The band gap of KZrCuS₃ (1.4 eV) is narrower than that of CdGaInS₄ (2.58 eV).

It takes 2.62 eV to lift an electron across the band gap of Nd₄(GeS₄)₃.

Iron(II) sulfide is characterized by a band gap of approximately 0.1 eV.